How wide is the band gap in WO2Cl2? It's around 2.8 eV.

CsMg0.25W1.75O6 has a band gap of around 3.5 eV.